What is the band gap of Sr1.31Pb0.69GeSe4? It is 1.65 eV. Pb0.97Sn0.03Se and Pb₉As₄S₁₅ have band gaps of 0.24 and 1.6 eV, respectively. PbBi₂Se₄ ($E_g$ = 0.32 eV) is a narrow-gap material.